CeCu₂Ge₂ is a metal, with no bandgap. SrGe₂O₃S₂ exhibits a bandgap of about 3.73 eV. How wide is the bandgap in La₃Ge₂S₈I? It's 3.1 eV. Tl₂Ge₂S₅ is known to have a bandgap of 2.6 eV. What is the bandgap of UNi₂Ge₂? It has none, as it is a metal. The accepted value for the bandgap of SrGeOSe₂ is about 3.16 eV. EuGePt has no bandgap: it is a metal. For LaIrGe₃, the bandgap is zero. It takes 2.7 eV to lift an electron across the bandgap of K₂Hg₃Ge₂S₈. Hg₂GeTe₄ has a 0.4 eV bandgap.